Values from experiment

composition, source, static permittivity
"Se (P21/c, (101) face)", lab-measured, 8.73
"KSCN (Pbcm, 295 K)", lab-measured, 7.9
"Ca4YB3O10 (Cm, along c)", lab-measured, 9.55
"Zn2V2O7 (C2/c, polycrystal)", lab-measured, 9.67